Table 4. Band gap of some solids
Material	Eg (eV)
La2Co2Se2O3	1.4
Co0.6Zn0.4Fe2O4	1.32
CoTa2O6	3.22
NiCo2S4	0